Some typical values of the bandgap are 1.56 eV for B (β-rhombohedral), 0 eV for YRh4B4, 3.73 eV for AlSnBO4, 7.56 eV for LiBO2, 6.97 eV for Ba2Ca(BO2)6, 6.97 eV for Ba2Mg(BO2)6, 0 eV for ZrB, 0 eV for B4LuRu4, 0 eV for HoNi2B2C and 6.2 eV for BaB2O4.